Ho3GaS6
Band gap: 3.03 eV

Bi2Ga4O9
Band gap: 2.75 eV

HfV2Ga4
Band gap: 0 eV

Nb5Ga3
Band gap: 0 eV

Cd2GaAgS4
Band gap: 2.28 eV

MgGa2Se4 (I-4)
Band gap: 2.96 eV

Ga0.6In0.4Sb
Band gap: 0.4 eV

Li3GaP2
Band gap: 2.18 eV

CsGaSnS4
Band gap: 3.02 eV

Ga0.997B0.003Se
Band gap: 1.96 eV